The energy gap is 0 eV for LaIrSi, 0 eV for Ca₃Ir₄Sn₁₃, 0.26 eV for EuIr₄In₂Ge₄, 0 eV for iridium ditelluride (IrTe₂), 0 eV for Nb₃Ir, 0.34 eV for lithium iridate, 1.49 eV for iridium(III) iodide (IrI₃), 0 eV for Ir₂Y, 1.0 eV for iridium diarsenide (IrAs₂) and 0.5 eV for Pr₃IrO₇.